Bandgap
- dialuminum tritelluride: 2.5 eV
- copper ditelluride: 0 eV
- samarium(III) telluride: 0.7 eV
- tellurium: 0.33 eV